Reported measurements

Researchers measured CsAlTiO4 (Imma, at 589 nm, least principal value) and found that its refractive index is 1.7.